The bandgap is 0 eV for AgMg, 0.3 eV for silver bismuth ditelluride, 3.12 eV for NbAgSe2O7 and 1.8 eV for K3AgSn3Se8.